The band gap in CaFe₂O₄ amounts to about 1.9 eV. For Ca₅Mg₄(VO₄)₆, Eg = 2.59 eV. For Ca₃SiO, the band gap is 0.87 eV. The conduction band of La₂CaB₁₀O₁₉ lies 8.3 eV above its valence band. KCa₂Nb₃O₁₀ is a wide-gap material whose band gap is about 3.5 eV. The conduction band of Ca₃GeO lies approximately 0.8 eV above its valence band.